Band gap
- LiGaSe2: 3.57 eV
- Ga0.85In0.15Se: 1.89 eV
- NaSc(SeO3)2: 5.5 eV
- GeS0.46Se0.54: 1.36 eV
- Ag2ZrF2(SeO3)2: 3.12 eV
- Ga2Se0.6Te2.4: 1.2 eV